With a band gap of about 3.5 eV, NiBr2 is a wide-gap material.

The band gap of NiF2 is 9.0 eV.

The conduction band of La2MnNiO6 lies approximately 1.4 eV above its valence band.

NiTi has no band gap: it is a metal.